Laboratory data

[measured] Sn4Te5Pb (Fm-3m, 7.5e+20 carriers per cm³, Hall, 295 K): hole mobility = 80 cm²/(V s)
[measured] CoAs3 (Im-3, polycrystal, 99.6% dense, 5.7e+17 carriers per cm³, Hall, 295 K): hole mobility = 1316 cm²/(V s)
[measured] Ge0.98Ti0.02Te (R3m, 8.1e+20 carriers per cm³, Hall, 295 K): hole mobility = 42.11 cm²/(V s)
[measured] Yb(ZnSb)2 (P-3m1, Hall, 300 K): hole mobility = 175 cm²/(V s)
[measured] Yb(MgBi)2 (P-3m1, 4.6e+19 carriers per cm³, in the basal plane, Hall, 295 K): hole mobility = 175 cm²/(V s)
[measured] Eu(MgBi)2 (P-3m1, polycrystal, 4.3e+19 carriers per cm³, Hall, 295 K): hole mobility = 202 cm²/(V s)
[measured] PbI2 (P-3m1, drift, 295 K): hole mobility = 5.5 cm²/(V s)
[measured] Eu(MgBi)2 (P-3m1, 1.7e+19 carriers per cm³, in the basal plane, Hall, 295 K): hole mobility = 195 cm²/(V s)
[measured] Cu2.95SbSe4 (I-42m, 8e+18 carriers per cm³, Hall, 300 K): hole mobility = 75.8 cm²/(V s)
[measured] S (Fddd, Hall, 295 K): hole mobility = 6.6 cm²/(V s)
[measured] SiSbTe3 (R-3, polycrystal, 5.6e+19 carriers per cm³, Hall, 295 K): hole mobility = 60 cm²/(V s)